Measured properties

- Mo0.95Re0.05 (Im-3m, McMillan): electron–phonon coupling constant (measured) 0.45
- Ag5(PbO3)2 (P-31m, McMillan): electron–phonon coupling constant (measured) 0.29